Table 8. Energy gap of some solids
Material	$E_g$ (eV)
LaS1.86Se0.14	2.5
Hg0.85Mn0.15Se	0.41
FeSe₂	0.9
Na₂ZnGe₂Se₆	2.36
CaSe	3.85
Cd₄GeSe₆	1.77